RbTb2CuSe4 is known to have a bandgap of 1.62 eV. Tb4Ti(SeO)4's bandgap is approximately 0.33 eV. For Tb4O4Se3, the bandgap is approximately 1.38 eV. Terbium metal is a metal, with no bandgap.